| Compound | E_g (eV) |
|---|---|
| Ag5Zn8 | 0 |
| AgBr0.75I0.25 | 2.45 |